With a band gap of approximately 1.26 eV, Tl2SnHgSe4 is a semiconductor. The valence and conduction bands of SrSn0.8Al0.2O3 are separated by 4.0 eV. SnS1.7Se0.3 has a 1.87 eV band gap. UPd2Sn is metallic, so its band gap is 0 eV.